Values from experiment

Mo0.760Ti0.226C0.014 (Im-3m, 295 K) by measurement -> shear modulus 90.2 GPa
BaF2 (Fm-3m, 298 K) by measurement -> shear modulus 25.5 GPa